Cs2AgTlCl6
Band gap: 1.96 eV

Cs2PtCl6
Band gap: 2.16 eV

InSb2S4Cl
Band gap: 1.8 eV

CsPbBr2Cl
Band gap: 2.57 eV

CuSe2Cl
Band gap: 1.45 eV

NaCl
Band gap: 8.7 eV